Some typical values of the gap are 0 eV for V₃Pt and 3.2 eV for ScV0.6P0.4O4.